According to lab measurements, Co2CrGa (Fm-3m) has a saturation moment per atom of 0.75 μB.
In the laboratory, Mn3AlC (Pm-3m, powder, 77 K) shows a saturation moment per atom of 0.73 μB.
According to lab measurements, MnFe2Al (Fm-3m, 2 K) has a saturation moment per atom of 0.34 μB.
In the laboratory, YTiO3 (Pnma, film, 57 nm, (100) face, 5 K) shows a saturation moment per atom of 0.14 μB.
According to lab measurements, GdFe2 (Fd-3m, polycrystal, 5 K) has a saturation moment per atom of 1.3 μB.
According to lab measurements, Ba3Nb2CoO9 (P-3m1, powder, 0.5 K) has a saturation moment per atom of 0.1 μB.
According to lab measurements, CuCr2Se4 (Fd-3m) has a saturation moment per atom of 0.72 μB.
In the laboratory, EuTiO3 (I4/mcm, film, perovskite) shows a saturation moment per atom of 1.3 μB.